Experimental results

compound	value (experimental) [1/GPa]
AsS (C2/c, C2/c setting): Linear compressibility of beta-As4S4 along a (9.967 A, C2/c setting) at zero pressure, -(1/a) da/dP, positive for shrinking, from hydrostatic data to 2.86 GPa	0.0327
FeSb2 (Pnnm, powder, along b): Linear compressibility of the b axis (Pnnm, b about 6.5 A) under quasi-hydrostatic pressure (not biaxial strain), -(1/b)(db/dP) from a linear fit over 0.7 to 8.1 GPa; positive means the axis shortens on compression	0.00327
InN (P63mc, film, 295 K): Relative slope of the electron effective mass with hydrostatic pressure, d ln m*/dP below 6 GPa, at 1.6e19 electrons per cm3 where m* is 0.096 m_e (positive: heavier on compression)	0.031
AgGaSe2 (I-42d, along a): Linear compressibility of the a axis of AgGaSe2 under hydrostatic pressure (not biaxial strain), -(1/a) da/dP near zero pressure; positive means a shrinks as pressure rises	0.00608
BN (P63/mmc, powder): Initial slope d(c/c0)/dP of the relative interlayer lattice constant of hexagonal BN under hydrostatic pressure at room temperature, the linear term of a cubic polynomial fit over 0-9.5 GPa; negative means contraction	-0.0284
MgB2 (P6/mmm, powder, 295 K): Fractional change of the lattice constant a per GPa of hydrostatic pressure, (1/a0) da/dP, linear fit from 0 to about 0.6 GPa at room temperature (negative means a shrinks)	-0.00187
CdCO3 (R-3c, powder, 295 K): Mean linear compressibility of the hexagonal c axis, -d(c/c0)/dP, between 4 and 10 GPa at room temperature (positive means c shrinks under pressure)	0.0057
CsOs2O6 (Fd-3m): volume compressibility, -(dV/V0)/dP	0.00756